| Crystal | Eg (eV) |
|---|---|
| potassium nickel trifluoride (KNiF3) | 6.2 |
| KGd(WO4)2 | 4.3 |
| KBiSe2 (alloy) | 0.84 |
| K8Na3Tl13 | 0 |
| K2PdC2 | 2.55 |
| K2Mg0.5Zn2.5Se4 | 3.06 |
| K3Ta2S11 | 2.21 |
| KPb2Br5 | 4.12 |
| K0.3MoO3 | 0.15 |
| potassium pentadecaphosphide (KP15) | 1.8 |